Reported measurements

formula, source, value [uOhm cm/K]
"Y(VSn)6 (P6/mmm): Rise of the in-plane resistivity per kelvin in the high-temperature, nearly linear range, for YV6Sn6 with 1.4 of the 6 Sn atoms per formula replaced by Sb; Sb lowers it from 0.580 in the undoped crystal (the source prints the unit as uOhm/K, without the cm)", experimental, 0.178